Some typical values of the gap are 0 eV for UPt₂, 0.05 eV for UFe₄P₁₂, 0 eV for uranium dialuminide and 0 eV for InRh₂U₂.